Laboratory data

compound	unit cell (lab-measured)
C9H7NO4Zn (C2/c, 293 K)	9.3 Å³ per atom
ZrAs (P63/mmc)	a = 3.8 Å, c = 12.87 Å, 20.2 Å³ per atom
FeSb2S4 (Pnma)	a = 11.42 Å, b = 3.77 Å, c = 14.17 Å, 21.8 Å³ per atom
SrLiH3 (Pm-3m)	a = 3.83 Å
BaC6O6N2H2 (C2/c, 293 K)	12.9 Å³ per atom
CuGaSe2 (I-42d, chalcopyrite)	a = 5.61 Å, c = 11.02 Å
BaSiPd (P213, powder)	a = 6.67 Å
Ca4In2N (I41/amd, powder)	a = 4.91 Å, c = 29.08 Å
K2TiSi3O9 (P63/m)	a = 6.77 Å, c = 9.92 Å, 13.1 Å³ per atom
Sr3SbN (Pm-3m, powder)	a = 5.17 Å
LaFe1.8As2 (I4/mmm, 295 K)	a = 4 Å, c = 11.01 Å
BiClO (P4/nmm, 293 K)	a = 3.89 Å, c = 7.35 Å, 18.5 Å³ per atom
InSn2I5 (I4/mcm)	a = 8.81 Å, c = 15.24 Å
HC2N3 (Cmc21)	a = 7.54 Å, b = 4.43 Å, c = 4.03 Å
Ta5As4 (I4/m)	a = 9.8 Å, c = 3.43 Å, 18.3 Å³ per atom
BaTaNO2 (Pm-3m)	a = 4.11 Å
LiMo3P3O16 (P-1)	12.8 Å³ per atom
C8H6Cl3NO (P-1, 299 K)	12.4 Å³ per atom
GaPO4 (P3121, 173 K)	a = 4.87 Å, c = 11.03 Å, 12.6 Å³ per atom
InNi2 (P63/mmc)	a = 4.18 Å, c = 5.13 Å, 12.9 Å³ per atom
PH7C3SN2O4 (P21/c, 120 K)	11.1 Å³ per atom
Na2Re3S6 (C2/c)	19.8 Å³ per atom
Zr0.9495Ba0.0505O2 (P42/nmc, nanostructure, 295 K)	a = 3.61 Å, c = 5.15 Å
Ag3H4C5N7 (P-1, 293 K)	12.5 Å³ per atom